Table 3. Band gap of some solids
Material	E_g (eV)
Y3Si5N9O	4.0
Ba2YTaO6	4.6
CuY3GeS7	2.12
B2OsY	0
B12Y	0
Y5Ge3	0